Laboratory data

composition	NMR chemical shift (lab-measured) [ppm]
Li3PO4 (Pmn21, relative to 85% H₃PO₄, by magic-angle-spinning NMR, on a crystalline sputtering target, for P)	9.6
HfO2 (P21/c, relative to liquid water, as a mean over sites at 267 and 336 ppm, for O)	301.5
MoS2 (P63/mmc, relative to aqueous Na₂MoO₄, by magic-angle-spinning NMR, on 160-layer particles, for Mo)	-1232
CsPbI3 (Pnma, relative to aqueous CsCl, by magic-angle-spinning NMR, on a powder, for Cs)	247
BiVO4 (C2/c, relative to liquid VOCl₃, by magic-angle-spinning NMR, on a polycrystal, for V)	-420.7
K2S (Fm-3m, relative to liquid CS₂, by magic-angle-spinning NMR, for S)	-173.7
NaAlSi3O8 (P-1, relative to tetramethylsilane, as a mean over sites at −105, −97 and −93 ppm, by magic-angle-spinning NMR, on a natural sample, for Si)	-98.3
SiO2 (P3221, relative to tetramethylsilane, by magic-angle-spinning NMR, for Si)	-108
KHCO3 (P21/c, relative to tetramethylsilane, by magic-angle-spinning NMR, on a powder, for C)	161.6
CuBr (F-43m, relative to solid KBr, for Br)	-134.1
CaMoO4 (I41/a, relative to aqueous CaCl₂, by NMR, for Ca)	1.1